Experimental results

By experiment, one obtains for FeCO3 (R-3c) a unit cell of a = 4.686 Å, c = 15.362 Å.
By experiment, one obtains for NdAu4Cd2 (I4/mmm, powder) a unit cell of a = 7.118 Å.
By experiment, one obtains for Sn0.828In0.084Pd3.088 (Pm-3m) a unit cell of a = 3.981 Å.
Measurements on K2P2H4O7 (P21/c, 100 K) yield a unit cell of 13.05 Å³ per atom.
By experiment, one obtains for ReO2 (Pbcn) a unit cell of a = 4.809 Å, b = 5.643 Å, c = 4.601 Å, 10.41 Å³ per atom.
By experiment, one obtains for CeRu4B4 (I41/acd) a unit cell of a = 7.475 Å, c = 15.064 Å.
Measurements on K2CaH2S2O9 (P21/m) yield a unit cell of 13.08 Å³ per atom.
By experiment, one obtains for Ce2Ni7 (P63/mmc) a unit cell of a = 4.935 Å, c = 24.572 Å, 14.39 Å³ per atom.
Measurements on TiTe3O8 (Ia-3) yield a unit cell of a = 10.956 Å, 13.70 Å³ per atom.
Measurements on CaZn11 (I41/amd) yield a unit cell of a = 10.699 Å, c = 6.83 Å.
By experiment, one obtains for C10H7 (P21, 180 K) a unit cell of 9.96 Å³ per atom.
By experiment, one obtains for NdP5O14 (P21/c, 180 K) a unit cell of 12.81 Å³ per atom.
Measurements on LaIr2 (Fd-3m) yield a unit cell of a = 7.686 Å, 18.92 Å³ per atom.
By experiment, one obtains for LiMnCrF6 (P321, powder) a unit cell of c = 4.73 Å.
Measurements on NdMnO3 (Pnma, powder, 295 K) yield a unit cell of c = 5.429 Å.
By experiment, one obtains for Na2Cu4S3 (C2/m) a unit cell of a = 15.63 Å, b = 3.86 Å, c = 10.33 Å.
Measurements on SiH9C3N2Cl3 (P21/c) yield a unit cell of 12.25 Å³ per atom.
By experiment, one obtains for YbPdSb (Pnma) a unit cell of a = 7.256 Å, b = 4.583 Å, c = 7.854 Å.
Measurements on H7C3N2O3 (P21/c, 200 K) yield a unit cell of 8.95 Å³ per atom.
By experiment, one obtains for NaMnFeF6 (P321, 295 K) a unit cell of a = 9.041 Å, c = 5.004 Å.
Measurements on Ba2NaOsO6 (Fm-3m, powder) yield a unit cell of a = 8.281 Å.
By experiment, one obtains for TiAgF6 (P-1) a unit cell of 14.10 Å³ per atom.
Measurements on NaCrF4 (P21/c) yield a unit cell of a = 7.862 Å, b = 5.328 Å, c = 7.406 Å.
By experiment, one obtains for EuGa2 (P6/mmm) a unit cell of a = 4.345 Å, c = 4.52 Å, 24.63 Å³ per atom.
Measurements on C7H5NO5 (P-1, 120 K) yield a unit cell of a = 5.125 Å, b = 8.776 Å, c = 9.267 Å.
By experiment, one obtains for NiPbSe2O6 (Pnma, 293 K) a unit cell of a = 12.748 Å, b = 5.456 Å, c = 7.833 Å, 13.62 Å³ per atom.
Measurements on Ti3SiC2 (P63/mmc) yield a unit cell of a = 3.065 Å, c = 17.635 Å, 11.96 Å³ per atom.
Measurements on FeMo2H4NO8 (Pnma, 293 K) yield a unit cell of a = 14.782 Å, b = 5.677 Å, c = 8.765 Å, 11.49 Å³ per atom.
Measurements on LiMnSe2 (P3m1) yield a unit cell of a = 4.191 Å, c = 6.62 Å.
Measurements on DyPdAl (Pnma, 295 K) yield a unit cell of a = 6.882 Å, b = 4.415 Å, c = 7.733 Å.
By experiment, one obtains for C5H10P2O7N2 (P-1, 298 K) a unit cell of 9.14 Å³ per atom.
Measurements on CsSbS2 (P21/c) yield a unit cell of 32.64 Å³ per atom.